For LaPd2Ge2, the forbidden gap is zero. La5Ti2CuS5O7 is characterized by a forbidden gap of around 1.9 eV.